Experimental results

formula	value (measured) [1]
C10H8 (P21/c, 295 K): Ratio b/b0 of the unique-axis lattice constant at 50.7 GPa to its ambient value (6.0035 A); below 1 = contraction	0.82
Mo (Im-3m): Pressure derivative dK_T/dP of the isothermal bulk modulus of bcc Mo at zero pressure (positive means stiffer under pressure), from a Birch-Murnaghan fit to cell volumes up to 10 GPa and 1475 K with K_T = 266 GPa, uncertainty 0.9	4.1